How wide is the gap in Cs2Sn0.25Ti0.75Br6? It's 1.81 eV. Lanthanum tribromide (Eg = 5.3 eV) is an insulator. Mercuric bromide (HgBr2) exhibits a gap of 3.6 eV. The conduction band of Sb4Br2O5 lies 3.4 eV above its valence band.